LaNi2AsN is a metallic conductor, and has no band gap. With a band gap of about 2.7 eV, calcium lanthanum sulphide is a semiconductor. ZnLa2Se4 exhibits a band gap of 1.86 eV. La3Ir4Sn13 has no band gap: it is a metal. LaOs2 is a metal, with no band gap. With a band gap of around 7.0 eV, lanthanum chloride (LaCl3) is an insulator.